Gap
- PbTe0.45Se0.35S0.2: 0.34 eV
- In2Se3 (R3m): 1.35 eV
- Ge(SeO3)2: 5.27 eV
- Cu2I2Se6: 1.95 eV